Another example is KAg3Se2, with a band gap of 1.0 eV.

The conduction band of Cs5P5Se12 lies 2.17 eV above its valence band.

KTbSe4 has a band gap of 1.65 eV.

The conduction band of thallium gallium diselenide (TlGaSe2) lies around 1.93 eV above its valence band.